Mg2GeSe4 is known to have a bandgap of 2.02 eV.

Hg2GeTe4 is a narrow-gap material with a bandgap of about 0.4 eV.

Ag2GeS3 (E_g = 1.98 eV) is a semiconductor.

Nb5Ge3 is a metal, with no bandgap.

Cu6Ge6O18 is a wide-gap material with a bandgap of about 3.47 eV.

For Ge38Sb8I8, E_g = 1.16 eV.

The valence and conduction bands of CuGe2P3 are separated by 0.9 eV.

For Cu2CdGeSe4, the bandgap is 1.2 eV.

Consider Cu2SrGeS4, which has a bandgap of 2.8 eV.

Li4GeS4's bandgap is around 4.13 eV.